Ta2Al has a bandgap of 0 eV. It is a metal. Er2Al3Si2 is a metallic conductor, and has no bandgap.